- Eu7Cu44As23 (Fm-3m, 295 K): unit cell (measured) a = 16.671 Å, 15.65 Å³ per atom